EuHCl (P4/nmm, powder) | measured | unit cell a = 4.07 Å
Ni17S18 (P3121) | measured | unit cell a = 10.29 Å, c = 15.993 Å, 13.97 Å³ per atom
FeBiO3 (R3c, polycrystal, 300 K) | measured | unit cell a = 5.575 Å, c = 13.865 Å
Fe2.69Al0.16O4 (Fd-3m) | measured | unit cell a = 8.372 Å
GeV4S8 (F-43m, powder, cubic lacunar spinel, 300 K) | measured | unit cell a = 9.657 Å
La1.1Ba0.9NiO4 (I4/mmm) | measured | unit cell a = 3.865 Å, c = 12.85 Å
RbBS2 (R-3c) | measured | unit cell a = 15.813 Å, c = 8.804 Å, 26.48 Å³ per atom
KAlH4 (Pnma, powder, 295 K) | measured | unit cell a = 8.851 Å, b = 5.812 Å, c = 7.346 Å
Co3ZnN (Pm-3m, film) | measured | unit cell a = 3.743 Å
NdPS4 (I41/acd) | measured | unit cell a = 10.84 Å, c = 19.26 Å, 23.57 Å³ per atom
Ni2SiO4 (Pnma, 295 K) | measured | unit cell b = 5.915 Å
GdNiSb (F-43m, powder) | measured | unit cell a = 6.324 Å
Co2.6Al0.4O4 (Fd-3m) | measured | unit cell a = 8.088 Å
Tl4HgI6 (P4/mnc) | measured | unit cell a = 9.446 Å, c = 9.26 Å, 37.56 Å³ per atom
Gd3Sn7 (Cmmm) | measured | unit cell a = 4.46 Å, b = 26.516 Å, c = 4.382 Å, 25.91 Å³ per atom
SnSb2Te4 (R-3m) | measured | unit cell a = 4.31 Å, c = 41.7 Å, 31.94 Å³ per atom
MnSb2 (Pnnm, powder, 300 K) | measured | unit cell a = 6.016 Å, b = 6.882 Å, c = 3.323 Å
CdBi2O4 (I41/amd, 293 K) | measured | unit cell a = 14.496 Å, c = 9.319 Å, 17.49 Å³ per atom
C8H24Br3N4O4Pd (C2, 93 K) | measured | unit cell 9.43 Å³ per atom
Zr4CoNi (I4/mcm, 303 K) | measured | unit cell a = 6.425 Å, c = 5.35 Å
Sr2PbO4 (Pbam, orthorhombic Pbam) | measured | unit cell a = 6.159 Å, b = 10.078 Å, c = 3.502 Å
Ni3Ga7 (Im-3m) | measured | unit cell a = 8.428 Å
Sr8Fe3N8 (C2/m, 295 K) | measured | unit cell 18.96 Å³ per atom
KCd(NO2)3 (R3, powder) | measured | unit cell a = 7.59 Å